Experimental results

compound	unit cell (lab-measured)
Sr2NbN3 (C2/c)	a = 5.99 Å, b = 11.23 Å, c = 12.55 Å